Band gap
- barium difluoride (BaF2): 10.59 eV
- BGSe: 2.64 eV
- barium monoselenide: 3.7 eV
- Ag2BaSiS4: 2.2 eV
- BaIn2O4: 2.8 eV
- Ba2GdSbO6: 4.46 eV